Experimental results

[experimental] C6H12O2 (P-1, 150 K): unit cell = a = 4.727 Å, b = 7.696 Å, c = 10.139 Å
[experimental] Zn0.8979Fe0.1021S (P63mc): unit cell = c = 6.277 Å
[experimental] VAg3O4 (C2/c, 100 K): unit cell = 14.58 Å³ per atom
[experimental] LiAg3(RuO3)2 (C2/m, powder, 300 K): unit cell = a = 5.225 Å, b = 9.046 Å, c = 6.51 Å
[experimental] SbBr3 (Pnma): unit cell = a = 8.25 Å, b = 9.96 Å, c = 6.68 Å, 34.31 Å³ per atom
[experimental] GdCo2Ge2 (I4/mmm, powder, ThCr2Si2-type tetragonal, 300 K): unit cell = a = 3.99 Å, c = 10.1 Å
[experimental] RbVF3 (Pm-3m): unit cell = a = 4.17 Å
[experimental] N3SeS4Cl5 (P21/c): unit cell = 23.00 Å³ per atom
[experimental] SrSeO3 (P21/m, powder, 295 K): unit cell = a = 6.57 Å, b = 5.475 Å, c = 4.455 Å
[experimental] Mn0.7Mg0.3TiO3 (R-3): unit cell = a = 5.115 Å, c = 14.161 Å
[experimental] Li2H2SeO5 (P21, 293 K): unit cell = 11.30 Å³ per atom
[experimental] FeTe0.85S0.15 (P4/nmm, 300 K): unit cell = a = 3.809 Å, c = 6.237 Å
[experimental] KBHC2F3 (P-1, 173 K): unit cell = 13.35 Å³ per atom
[experimental] Pd2.956Au0.092Sn0.952 (Pm-3m): unit cell = a = 3.98 Å
[experimental] Mn2FeReO6 (P21/c, powder, 300 K): unit cell = a = 5.209 Å, b = 5.369 Å
[experimental] Ag0.2Au0.1Te0.7 (Pm-3m): unit cell = a = 3.04 Å
[experimental] SrSO4 (Pnma, powder): unit cell = c = 6.87 Å
[experimental] Cu1.02Pd0.98 (Pm-3m): unit cell = a = 2.978 Å
[experimental] TaC (Fm-3m): unit cell = a = 4.452 Å
[experimental] SmAu4Cd2 (I4/mmm, powder): unit cell = c = 5.47 Å
[experimental] FeSe0.84S0.16 (P4/nmm, tetragonal): unit cell = a = 3.75 Å
[experimental] K3NaMo2O8 (C2/c, 290 K): unit cell = 17.14 Å³ per atom
[experimental] Nb4Ni2C (Fd-3m, powder): unit cell = a = 11.64 Å
[experimental] Eu2Si3Pd (P6/mmm): unit cell = a = 8.319 Å, c = 4.359 Å, 21.77 Å³ per atom